The conduction band of Sr2SnO4 lies 4.6 eV above its valence band.

Another example is Cu2MgSn3S8, with a forbidden gap of around 1.65 eV.

For Cs2SnCl2.35Br3.65, E_g = 3.4 eV.

SrZnSnSe4 exhibits a forbidden gap of 2.14 eV.